| Material | Band gap (eV) |
|---|---|
| vanadium tetrasulphide (VS4) | 1.0 |
| Cu0.68Ga0.64Ge0.35S2 | 2.3 |
| SmSF | 2.53 |
| K2Hg3Sn2S8 | 2.4 |
| Cu2CdGeS3.2Se0.8 | 1.88 |
| Ni0.3333TiS2 | 0 |